Band gap
- CuAlCl₄: 4.39 eV
- NiAl₂O₄: 3.34 eV
- Al0.8Ga0.2Sb: 1.49 eV
- Ce₃Al: 0 eV
- CeAl₂Ga₂: 0 eV
- CuAlTe₂: 2.06 eV
- Ca₃Al₂Ge₃O₁₂: 6.0 eV
- Pd₂ZrAl: 0 eV
- AlLa₃: 0 eV
- BaAl₂O₄: 5.8 eV